Laboratory data

compound & method & work function [eV] \\
\hline
Pr (P63/mmc, polycrystal) & experiment & 2.96 \\
MoS2 (P63/mmc, monolayer, 2H monolayer) & experiment & 5.2 \\
Pt (Fm-3m, (111) face) & experiment & 5.91 \\
TiO2 (P42/mnm, surface, (110) face, rutile) & experiment & 5.1 \\
W (Im-3m, (100) face) & experiment & 4.65 \\
Nb (Im-3m, (110) face) & experiment & 4.96 \\
SrTi0.99Nb0.01O3 (Pm-3m, surface, (100) face, cubic perovskite) & experiment & 4.49 \\
BaFe1.88Co0.12As2 (I4/mmm, surface, (001) face) & experiment & 3.524 \\